| Material | Eg (eV) |
|---|---|
| NaCu2O2 | 2.25 |
| AgAl0.2Ga0.8O2 | 2.31 |
| Bi2Ga4O9 | 2.75 |
| rubidium molybdenyl iodate (RbMoO3(IO3)) | 3.1 |
| LaBi2ClO4 | 2.79 |
| cadmium tellurite | 3.9 |
| cobalt orthogermanate | 3.16 |
| yttrium aluminum garnet (Y3Al5O12) | 6.5 |
| ferric oxide (Fe2O3) | 2.2 |
| ZnS0.7O0.3 | 3.1 |